LuNiAl is metallic, so its energy gap is 0 eV. Ca3Al2Ge3O12 exhibits an energy gap of 6.0 eV. Pd2ZrAl has no energy gap: it is a metal. ZrAl has no energy gap: it is a metal. AuAl2 is a metal (E_g = 0 eV). CaAlSi has no energy gap: it is a metal.